SnSe0.7Te0.3 is a semiconductor. Its forbidden gap is 0.64 eV. TlInSe₂ possesses a forbidden gap of about 1.21 eV. Another example is RbHfCuSe₃, with a forbidden gap of approximately 1.2 eV. The forbidden gap of NaInS1.5Se0.5 is 2.89 eV.